Ti0.2Ta0.8S2 is metallic, so its gap is 0 eV.

TiSi2 is a metal, with no gap.

What is the gap of Ti0.9688V0.0312O2? It is around 3.22 eV.

Another example is La2Ti2O7, with a gap of approximately 3.8 eV.